Measured properties

formula & method & value [eV] \\
\hline
LaGaO3 (R-3c, powder): Migration energy (approximate) for vacancy-mediated La diffusion in Sr- and Mg-doped LaGaO3 (La0.9Sr0.1Ga0.9Mg0.1O2.9): activation energy of bulk diffusion at the low end of 900-1400 C, where the vacancy concentration is frozen in. All host and impurity cations studied give nearly the same value, so the authors propose a cluster of A-site, B-site and O vacancies rather than an isolated La vacancy & experiment & 2 \\
Si (Fd-3m, (111) face): Si-H binding energy per hydrogen atom on the reconstructed Si(111)7x7 surface at 0.3 monolayer coverage (positive means bound) & experiment & 3.1 \\
Cs2AgBiBr6 (Fm-3m, film): Indirect (Tauc) band gap of the film with less Ag/Bi rock-salt order, X-ray superlattice intensity ratio I(111)/I(022) = 0.321. A better-ordered film in the same study (ratio 0.413) has 2.45 eV & experiment & 2.39 \\
KI (Fm-3m, 80 K): Energy of the lower localized-exciton absorption band of iodide ions at the Cl-rich end of KI(1-x)Cl(x) (x near 1, dilute iodide in KCl), at 80 K & experiment & 6.69 \\
NiO (R-3m, film): Optical band gap of N-doped NiO grown at room temperature, down from 3.53 eV undoped; surface N is 2.52% by XPS, against 2.17% adsorbed on the undoped film & experiment & 3.5 \\
BeSe (F-43m, film): Conduction-band offset to silicon (film's conduction-band edge above that of Si, across an As-terminated interface) for epitaxial BeSe with 59% of its Se replaced by Te; Te-free BeSe gave 1.3 eV in the same study, so the Te lowers the offset by about 0.1 eV. This is an interface barrier, not the band gap & experiment & 1.2 \\
ScPO4 (I41/amd, powder, 300 K): Peak energy of the self-trapped-exciton emission (not the band gap) with 50% of the Sc replaced by Y, down from 5.94 eV in pure ScPO4; it stays near 5.2 eV with more Y & experiment & 5.21 \\
GaSb (F-43m): Surface band gap, by scanning tunnelling spectroscopy, of the precipitate-free matrix of V-doped GaSb (about 1e19 V atoms per cm3 added to the melt, sample from the dopant-rich end); lower than the about 0.8 eV found the same way in undoped GaSb, and some matrix areas look metallic & experiment & 0.5 \\
BaTiO3 (R3m, 420 K): Band gap of BaTiO3 in its cubic Pm-3m (paraelectric) phase at 420 K, from the optical absorption edge. This is the gap itself, not a shift from the R3m phase & experiment & 3.2 \\
InCuSe2 (I-42d): Apparent enthalpy of solution of Na in slightly Cu-poor CuInSe2 (Cu/In = 0.93) from a NaF layer: Arrhenius energy of the Na solubility, from two temperatures only (420 and 480 degC); positive means solubility rises on heating. Dilute Na (3-6e18 cm-3), which the authors place on Cu vacancies rather than In sites & experiment & 0.48 \\
BaF2 (Fm-3m, nanostructure): Activation energy of long-range fluoride-ion conduction in nanocrystalline BaF2 with 50% of the Ba replaced by Ca, the minimum over composition, down from 0.78 eV in undoped BaF2 milled the same way & experiment & 0.61 \\
InP (F-43m): Height above the valence-band maximum of a Co-related hole trap in dilute Co-doped InP, assigned by the authors to either Co4+/Co3+ or a Co complex & experiment & 0.3 \\